How wide is the band gap in PtS? It's 0.64 eV.

For SrGeOS2, Eg = 3.9 eV.

Re6S8Br2 exhibits a band gap of around 1.7 eV.

For KAgCdS2, the band gap is 1.92 eV.